The band gap of Gd₃Al₅O₁₂ is 5.87 eV. YV₂Al₂₀ is a metal ($E_g$ = 0 eV). The band gap of LaAlGe is 0 eV, as it is metallic. The band gap of AgAlO₂ is 2.95 eV.